Experimental results

[experimental] Tc2As3 (P-1): unit cell = 16.36 Å³ per atom
[experimental] LaCuTeO (P4/nmm, 153 K): unit cell = c = 9.326 Å
[experimental] Fe1.04Te0.95Se0.05 (P4/nmm, 300 K): unit cell = a = 3.818 Å, c = 6.262 Å
[experimental] C8H7Br3N2O3 (P-1, 273 K): unit cell = 13.27 Å³ per atom
[experimental] Ca4Bi6O13 (Amm2, powder): unit cell = c = 5.942 Å
[experimental] RbCSN (Pbcm): unit cell = a = 6.837 Å, b = 6.886 Å, c = 8.01 Å
[experimental] C14H19NO5 (P1, 296 K): unit cell = 9.53 Å³ per atom
[experimental] Al1.997Fe0.003SiO5 (Pnnm): unit cell = a = 7.792 Å
[experimental] SbSNF6 (Pbca): unit cell = a = 8.363 Å, b = 10.468 Å, c = 13.999 Å, 17.02 Å³ per atom
[experimental] U2Ti (P6/mmm, 298 K): unit cell = a = 4.828 Å, c = 2.847 Å
[experimental] NaNiH3 (Pm-3m, powder, 295 K): unit cell = a = 3.432 Å
[experimental] HfTl2PbSe4 (C2/c): unit cell = a = 15.948 Å, b = 8.472 Å, c = 6.973 Å
[experimental] Ni5As2 (P63cm): unit cell = a = 6.825 Å, c = 12.513 Å, 12.02 Å³ per atom
[experimental] Sr2CuO2Br2 (I4/mmm): unit cell = a = 3.991 Å, c = 17.136 Å
[experimental] C (P63/mmc, monolayer, graphene monolayer): unit cell = a = 2.452 Å
[experimental] FeTe2 (Pnnm, nanostructure): unit cell = a = 5.262 Å, b = 6.261 Å, c = 3.871 Å
[experimental] CeCuGe (P63/mmc): unit cell = a = 4.302 Å, c = 7.919 Å, 21.15 Å³ per atom
[experimental] Ba2ZnB6O12 (P-1): unit cell = 12.31 Å³ per atom
[experimental] As2Te3 (C2/m, powder): unit cell = a = 14.337 Å, b = 4.015 Å, c = 9.887 Å
[experimental] AgH5C3SIN (P-1, 293 K): unit cell = 13.98 Å³ per atom
[experimental] AlAsO4 (P3121): unit cell = a = 5.028 Å, c = 11.228 Å, 13.66 Å³ per atom
[experimental] B (P42/nnm, 297 K): unit cell = a = 8.798 Å, c = 5.037 Å, 8.12 Å³ per atom
[experimental] YbB2C2 (P4/mbm, polycrystal): unit cell = c = 3.552 Å
[experimental] Na6Ge2S7 (C2/c): unit cell = a = 9.094 Å, b = 10.437 Å, c = 15.464 Å
[experimental] Ba0.995Ce0.005WO4 (I41/a, 295 K): unit cell = a = 5.615 Å, c = 12.72 Å
[experimental] Ca0.4La1.25Ba1.35Cu3O7.1 (P4/mmm, tetragonal 123-type cuprate): unit cell = a = 3.877 Å, c = 11.668 Å
[experimental] Fe3NiPt4 (P4/mmm, 50.3 nm): unit cell = c = 3.679 Å
[experimental] K2CoO3 (Cmce): unit cell = b = 11.3 Å, c = 12.63 Å
[experimental] TiPOCl7 (Pbca): unit cell = a = 12.42 Å, b = 12.76 Å, c = 13.51 Å, 26.76 Å³ per atom
[experimental] Ag0.9Li0.1NbO3 (R3c, rhombohedral perovskite, hexagonal setting, 300 K): unit cell = a = 5.52 Å, c = 13.79 Å
[experimental] CsSnCl3 (Pm-3m, powder): unit cell = a = 5.589 Å
[experimental] NbF5 (C2/m): unit cell = 14.72 Å³ per atom